| Compound | Energy gap (eV) |
|---|---|
| Cu6PS5Br | 2.2 |
| Cs2Sn2Br3I3 | 1.56 |